Reported measurements

Nb2AsC (P63/mmc, powder, along c, 298 to 1073 K) | lab-measured | linear thermal expansion coefficient 10.6 10⁻⁶/K
FeAsS (P21/c, 300 to 673 K) | lab-measured | linear thermal expansion coefficient 10.3 10⁻⁶/K
Eu2O3 (Ia-3, 273 to 1534 K) | lab-measured | linear thermal expansion coefficient 8.5 10⁻⁶/K
Co0.7Zn0.3O (Fm-3m, 298 K) | lab-measured | linear thermal expansion coefficient 12 10⁻⁶/K
Tb (P63/mmc, polycrystal, 295 K) | lab-measured | linear thermal expansion coefficient 10.3 10⁻⁶/K
Al(FeB)2 (Cmmm, polycrystal, 295 to 1348 K) | lab-measured | linear thermal expansion coefficient 13.5 10⁻⁶/K
SrLiAlF6 (P-31c, along c, 295 K) | lab-measured | linear thermal expansion coefficient -10 10⁻⁶/K
SrO (Fm-3m, 295 K) | lab-measured | linear thermal expansion coefficient 13.7 10⁻⁶/K
SiC (P63mc, 6-layer polytype, in the basal plane, 300 K) | lab-measured | linear thermal expansion coefficient 2.253 10⁻⁶/K
HgCl (I4/mmm, along c, 300 to 450 K) | lab-measured | linear thermal expansion coefficient -4.4 10⁻⁶/K
Ca3Fe2(SiO4)3 (Ia-3d, 295 K) | lab-measured | linear thermal expansion coefficient 6.87 10⁻⁶/K
HfSiO4 (I41/amd, along c, 293 to 1293 K) | lab-measured | linear thermal expansion coefficient 5.1 10⁻⁶/K
Zr2.86N3.52O0.48 (I-43d, 295 K) | lab-measured | linear thermal expansion coefficient 6.6 10⁻⁶/K
NiCr2O4 (Fd-3m, 298 to 1173 K) | lab-measured | linear thermal expansion coefficient 7.6 10⁻⁶/K
GaCuS2 (I-42d, 295 K) | lab-measured | linear thermal expansion coefficient 8.83 10⁻⁶/K
Pt0.68Rh0.32 (Fm-3m, solid solution, 273.15 K) | lab-measured | linear thermal expansion coefficient 8.707 10⁻⁶/K
LiI (Fm-3m, 300 K) | lab-measured | linear thermal expansion coefficient 59.4 10⁻⁶/K
Co0.8Zn0.2O (Fm-3m, 298 K) | lab-measured | linear thermal expansion coefficient 12 10⁻⁶/K
Bi6Te2O15 (Pnma, powder, orthorhombic pingguite, along a, 298 K) | lab-measured | linear thermal expansion coefficient 9.3 10⁻⁶/K
NiS (R3m, 295 K) | lab-measured | linear thermal expansion coefficient 14.5 10⁻⁶/K
Mo0.207V0.793 (Im-3m, 293 to 1073 K) | lab-measured | linear thermal expansion coefficient 9.35 10⁻⁶/K
Mg3Sb2 (P-3m1, polycrystal, 300 to 773 K) | lab-measured | linear thermal expansion coefficient 22.3 10⁻⁶/K
Nb (Im-3m, 293 K) | lab-measured | linear thermal expansion coefficient 7 10⁻⁶/K
Al2SiO5 (P-1, powder, along c, 295 to 1473 K) | lab-measured | linear thermal expansion coefficient 9.4 10⁻⁶/K